Ge2Pd2Yb
Energy gap: 0 eV

ytterbia (Yb2O3)
Energy gap: 4.9 eV